ScMo₆S₈ has no band gap: it is a metal. AgMo₆S₈ is a metal, with no band gap. NdMo₆S₈ is a metal, with no band gap. Mo₄Ru₂Se₈ exhibits a band gap of around 1.3 eV. For AlMo₃, the band gap is zero. ZrMo₂ is metallic, so its band gap is 0 eV. FeZnMo₃O₈ possesses a band gap of around 1.2 eV. The valence and conduction bands of NaBiMo1.5W0.5O8 are separated by 3.13 eV. Ba₂Mo₁₅Se₁₉ has no band gap: it is a metal. The band gap of SiMo₃ is 0 eV, as it is metallic.